CaCsFe4As4 is a metal, with no band gap. Cs2Sb2Sn3S10 is a semiconductor with a band gap of 2.34 eV. CsIn0.33W1.67O6 is a wide-gap material with a band gap of 3.5 eV. CsCdInTe3 has a 1.78 eV band gap.